With a band gap of about 1.75 eV, RbHgSbSe3 is a semiconductor.

The band gap of Cs3Sb0.26Bi1.74Cl9 is 2.95 eV.

La4InSbS9 is known to have a band gap of approximately 2.07 eV.

For Sr2Sb2S3O2, E_g = 2.44 eV.

Ag3SbS3 is characterized by a band gap of approximately 1.8 eV.

Bi(SbTe2)3 exhibits a band gap of 0.17 eV.